CeAl₃Ni₂ is a metallic conductor, and has no bandgap. NbNi₂Ga is metallic, so its bandgap is 0 eV. Sr2Ni0.2Zn0.8TeO6 has a bandgap of approximately 4.05 eV. What is the bandgap of Yb₂Ni₁₂P₇? It has none, as it is a metal.